Laboratory data

Experiment gives CsNa2Li4B7O14 (P-1, 296 K) a unit cell of 10.9 Å³ per atom. Experiments find that BH12C4N (P-1, 173 K) has a unit cell of 7.8 Å³ per atom. Experiment gives NaMg2Fe3P4H18O26 (P2/c) a unit cell of 9.2 Å³ per atom. Experiments find that SrMo0.9Mg0.1O3 (Pm-3m, doped, cubic perovskite, 298 K) has a unit cell of a = 3.97 Å. Experiment gives SrPdCd2 (Cmcm) a unit cell of c = 8.1 Å. Experiment gives Nd3BWO9 (P63, hexagonal distorted kagome) a unit cell of a = 8.7 Å, c = 5.49 Å. Experiments find that CsZnSb (P63/mmc, 100 K) has a unit cell of c = 11.92 Å. Experiment gives C32H19N3S (P-1, 293 K) a unit cell of 11.4 Å³ per atom. Experiments find that VCo2Sn (Fm-3m) has a unit cell of a = 5.98 Å, 13.4 Å³ per atom. Experiments find that Hf0.2Mo0.2Nb0.2Ta0.2Ti0.2B2 (P6/mmm, hexagonal AlB2 type, 300 K) has a unit cell of a = 3.07 Å, c = 3.28 Å. Experiment gives C5H4N2 (P-1, 190 K) a unit cell of 10.2 Å³ per atom. Experiments find that ZnS (F-43m) has a unit cell of a = 5.41 Å, 19.8 Å³ per atom. Experiment gives Mn2NiO4 (Fd-3m) a unit cell of a = 8.45 Å, 10.8 Å³ per atom. Experiment gives Al2H4C2P2O9F2 (P21/m, 160 K) a unit cell of 11.6 Å³ per atom. Experiments find that Bi3Te2S (P-3m1) has a unit cell of a = 4.32 Å, c = 23.43 Å. Experiments find that EuAu4Cd2 (I4/mmm) has a unit cell of a = 7.17 Å. Experiment gives La3C2Br3 (C2221) a unit cell of a = 11.53 Å, b = 17.07 Å, c = 17.05 Å, 26.2 Å³ per atom. Experiments find that C6H7O3N3 (P21/c, 120 K) has a unit cell of 8.7 Å³ per atom. Experiments find that CaCo1.814Ni0.056As2 (I4/mmm) has a unit cell of a = 3.99 Å, c = 10.24 Å. Experiment gives Sr0.73Ca0.27TiO3 (I4/mcm, 300 K) a unit cell of a = 5.49 Å, c = 7.8 Å. Experiment gives GdCu2 (Imma, orthorhombic, distorted AlB2-type) a unit cell of a = 4.32 Å, b = 6.86 Å, c = 7.33 Å. Experiments find that Cs2NaFeF6 (Fm-3m) has a unit cell of a = 8.74 Å, 16.7 Å³ per atom. Experiment gives Na3HoCl6 (P21/c, 293 K) a unit cell of a = 6.87 Å. Experiment gives LaCuS2 (P21/c) a unit cell of a = 6.62 Å, b = 7.31 Å, c = 6.93 Å. Experiment gives VAg2P2O8 (P21/c, 25 K) a unit cell of 12.6 Å³ per atom. Experiment gives C13H17Cl2N5O2Pt (P-1, 301 K) a unit cell of a = 6.85 Å, b = 11.74 Å, c = 12.38 Å. Experiments find that TbVO4 (I41/amd, powder) has a unit cell of a = 7.18 Å, c = 6.33 Å. Experiments find that Sr2CrWO6 (Fm-3m, powder) has a unit cell of a = 7.82 Å. Experiments find that LaCu2Sn2 (P4/nmm) has a unit cell of a = 4.46 Å, c = 10.51 Å, 20.9 Å³ per atom. Experiment gives Na5NpO6 (C2/m, 298 K) a unit cell of 13.1 Å³ per atom. Experiments find that SrSO4 (Pnma) has a unit cell of a = 8.35 Å, b = 5.35 Å, c = 6.87 Å. Experiment gives Cu1.96Zn0.99Ge0.28Si0.74Se4 (Pc) a unit cell of b = 6.75 Å.